How wide is the band gap in Ge₂SeS? It's about 1.28 eV.

The conduction band of CdAlInS₄ lies approximately 3.2 eV above its valence band.

Another example is In₂FeS₄, with a band gap of around 1.38 eV.

What is the band gap of Li₂BaSnS₄? It is around 3.07 eV.

SmSF is a semiconductor with a band gap of 2.53 eV.

Rb₂Sn₄S₉ possesses a band gap of 2.56 eV.

With a band gap of around 3.12 eV, Ba₂SrSc₂Cu₂S₂O₅ is a wide-gap material.

NiS₂ is a narrow-gap material whose band gap is approximately 0.27 eV.

Consider RuS1.95, which has a band gap of 1.36 eV.

The band gap in CdAl₂S₄ amounts to about 4.2 eV.